Band gap
- AgF: 2.8 eV
- Cs2AgF4: 2.2 eV
- AgIn2: 0 eV
- AgScO2: 3.8 eV